ScV0.1P0.9O4 has an energy gap of approximately 4.24 eV. ScV0.5P0.5O4 is a wide-gap material with an energy gap of around 3.46 eV. Na₆Pb₃(PS₄)₄ is known to have an energy gap of about 2.7 eV. The accepted value for the energy gap of Zn₃P₂ is approximately 1.5 eV.